{"formula": "InTe (Fm-3m, polycrystal): In fraction x in Ge1-xInxTe below which the room-temperature structure turns from rock salt to rhombohedral, so that rock-salt InTe (made under high pressure) stays cubic until about 88% of its In is replaced by Ge; the two phases coexist from x = 0.08 to 0.14", "source": "measured", "value [In fraction x of the cation sites]": 0.12}